K₂Cu₂ThS₄
Gap: 2.17 eV

Cu0.7Zn0.3
Gap: 0 eV

Cu₂O
Gap: 2.1 eV

CuBS₂
Gap: 3.61 eV

Cu₂BaSnSe₃S
Gap: 1.55 eV

Cu1.1Al0.9Se1.9
Gap: 2.61 eV